CsEuBr₃ has a band gap of approximately 2.9 eV.

How wide is the band gap in Eu₂SiO₄? It's approximately 2.5 eV.